B₆Si is characterized by a band gap of approximately 0.5 eV.

For CuBS₂, the band gap is 3.61 eV.

Ba₂Mg(BO₂)₆ has a band gap of 6.97 eV.

La(CoB)₂ is a metal, with no band gap.

Pd₅B₂ is metallic, so its band gap is 0 eV.

The accepted value for the band gap of BN (hexagonal) is approximately 5.96 eV.